E_g(NaInS₂) = 2.3 eV. Na₆ZnS₄ possesses a band gap of 3.47 eV. E_g(Cs2NaLu0.995Ce0.005Br6) = 6.46 eV. Take the band gap of Na₂In₂GeSe₆ to be 2.47 eV. NaF is known to have a band gap of approximately 11.5 eV. For Na₄MgSi₂Se₆, the band gap is around 2.85 eV.